Laboratory data

La2CoIr0.15Ti0.85O6 (P21/c, 295 K) | experimental | unit cell a = 5.561 Å, b = 5.588 Å
Cs3ZnI4NO3 (Pnma) | experimental | unit cell a = 10.114 Å, b = 11.601 Å, c = 14.29 Å, 34.93 Å³ per atom
AgMoPO6 (P21/c) | experimental | unit cell 12.73 Å³ per atom
HoInPd2 (Fm-3m) | experimental | unit cell a = 6.685 Å
H9CN5Cl2 (P21/c, 293 K) | experimental | unit cell 9.72 Å³ per atom
AgBi3S5 (C2/m, 293 K) | experimental | unit cell 24.56 Å³ per atom
DyCrO3 (Pnma) | experimental | unit cell a = 5.525 Å, b = 7.561 Å, c = 5.271 Å, 11.01 Å³ per atom
Nd2Pb2O7 (Fd-3m, powder) | experimental | unit cell a = 10.834 Å
Nb2SnC (P63/mmc, ceramic, hexagonal H-phase (Cr2AlC type, MAX phase)) | experimental | unit cell a = 3.245 Å, c = 13.77 Å
Ba2SiO4 (Pnma) | experimental | unit cell a = 7.513 Å, b = 5.772 Å, c = 10.225 Å, 15.84 Å³ per atom
UAsS (P4/nmm) | experimental | unit cell a = 3.86 Å, c = 8.128 Å, 20.18 Å³ per atom
HfZr3(SiO4)4 (I41/amd) | experimental | unit cell a = 6.595 Å, c = 5.976 Å
BeF2 (I-43m) | experimental | unit cell a = 8.53 Å, 17.24 Å³ per atom
C8H9ClOS (P-1, 293 K) | experimental | unit cell 10.40 Å³ per atom
V3S4 (C2/m) | experimental | unit cell 15.62 Å³ per atom
Sr3Fe2O7 (P4/mmm) | experimental | unit cell a = 3.874 Å, c = 40.314 Å, 12.60 Å³ per atom
HfRh3 (Pm-3m) | experimental | unit cell a = 3.911 Å, 14.96 Å³ per atom
PuRu (Pm-3m) | experimental | unit cell a = 3.364 Å, 19.03 Å³ per atom
TmIn (Pm-3m) | experimental | unit cell a = 3.739 Å, 26.14 Å³ per atom
C8H10Br2Cl4N6O2Pd (P-1, 295 K) | experimental | unit cell 13.76 Å³ per atom
PrTa3O9 (P21/m) | experimental | unit cell 12.88 Å³ per atom
USi2 (I41/amd) | experimental | unit cell a = 3.98 Å
FeC2(SN)2 (C2/m, powder, 10 K) | experimental | unit cell a = 10.63 Å, b = 3.742 Å, c = 6.168 Å
CsNbF6 (R-3) | experimental | unit cell a = 7.866 Å, c = 8.162 Å